Experimental results

- Fe2O3 (R-3c, powder, corundum-type alpha, hexagonal setting): unit cell (lab-measured) a = 5.036 Å, c = 13.751 Å
- In1.06Ga0.94As2 (F-43m, 295 K): unit cell (lab-measured) a = 5.869 Å
- ErTl (Pm-3m): unit cell (lab-measured) a = 3.715 Å, 25.64 Å³ per atom
- H5C6NO3 (P-1, 293 K): unit cell (lab-measured) 10.03 Å³ per atom